Hg₂GeSe₄
Bandgap: 1.17 eV

PrMo₆Se₈
Bandgap: 0 eV

Ag₂BaSnSe₄
Bandgap: 1.42 eV

strontium selenide (SrSe)
Bandgap: 3.81 eV

Cu1.97Zn0.98Ge0.09Si0.93Se4
Bandgap: 2.04 eV

Gd1.05Sc0.95Se3
Bandgap: 1.2 eV